Values from experiment

Si (Fd-3m, film): Lattice contraction coefficient beta of substitutional boron in silicon, defined by (a - a0)/a0 = -beta x N_B for the strain-free lattice; positive means the lattice shrinks. N_B from 1.7e19 to 1.2e20 cm^-3; standard error 0.09e-24 cm^3 | lab-measured | value 5.19 1e-24 cm^3